The bandgap is 0 eV for In3Sn and 0.7 eV for InAs0.66P0.34.